Table 4. Energy gap of some solids
Material	Eg (eV)
K₂TiCu₂S₄	2.04
Li₂ZnSiS₄	3.9
Na₂CuSbS₃	1.8
AgSbO₃ (ilmenite)	2.4